| Crystal | Band gap (eV) |
|---|---|
| AgIO4 | 1.69 |
| KClO4 | 6.0 |
| Pb2Ru2O6.5 | 0 |
| Li2WO4 | 4.1 |
| Bi3O4Cl | 2.8 |
| RbTiPO5 | 3.35 |